CsEuCl3 is a semiconductor. Its band gap is 2.91 eV. The band gap of EuPdIn is 0 eV, as it is metallic.